Forbidden gap
- Cs2CdSn3Se8: 2.16 eV
- CdIn2S4: 2.28 eV
- CdTm2S4: 2.4 eV
- Cd4SiSe6: 1.95 eV
- Ba2Cd2Cu2S5: 2.21 eV
- SrCdGeSe4: 1.9 eV